Experimental results

Q: What unit cell has been measured for Sc2W3O12 (Pbcn, 50 K)?
A: a = 13.32 Å, b = 9.591 Å, c = 9.683 Å, 18.19 Å³ per atom.

Task: give the experimental result for Gd2CI (P63/mmc).
Answer: unit cell a = 3.801 Å